Reported measurements

- Tl4Pd3Cl10 (I-42d): unit cell (experimental) a = 15.956 Å, c = 14.146 Å, 26.48 Å³ per atom
- LaNiC2 (Amm2): unit cell (experimental) a = 3.956 Å, b = 4.563 Å, c = 6.204 Å
- Cs0.9Zn0.9V1.1F6 (Fd-3m, 298 K): unit cell (experimental) a = 10.371 Å
- Sr4V2(Se2O7)3 (Fdd2, 296 K): unit cell (experimental) c = 12.859 Å
- Ho2Ir2O7 (Fd-3m, powder, pyrochlore, 295 K): unit cell (experimental) a = 10.175 Å
- PrMnO3 (Pnma): unit cell (experimental) a = 5.787 Å, b = 7.575 Å, c = 5.545 Å, 12.15 Å³ per atom
- H13PtC6SNCl2O2 (P-1, 296 K): unit cell (experimental) 11.41 Å³ per atom
- Fe3C (Pnma, 320 K): unit cell (experimental) a = 5.084 Å, b = 6.757 Å, c = 4.518 Å, 9.70 Å³ per atom
- Rh3Tl2S2 (R-3m, 293 K): unit cell (experimental) a = 5.636 Å
- TbMn6Sn6 (P6/mmm, hexagonal HfFe6Ge6 type): unit cell (experimental) a = 5.53 Å, c = 9.022 Å
- NaH10C5SO5F3 (P21/c, 173 K): unit cell (experimental) 11.00 Å³ per atom
- DyTaO4 (P2/c): unit cell (experimental) b = 5.48 Å
- Na3Ga(SO4)3 (R-3, powder): unit cell (experimental) a = 13.413 Å, c = 8.98 Å
- CuBiSCl2 (Cmcm): unit cell (experimental) a = 3.969 Å, b = 12.786 Å, c = 8.597 Å
- CrSBr (Pmmn, FeOCl-type layered): unit cell (experimental) c = 7.965 Å
- Sr8Tl3CrCu4O20 (Cmmm): unit cell (experimental) a = 15.244 Å, b = 17.677 Å, c = 3.778 Å, 14.14 Å³ per atom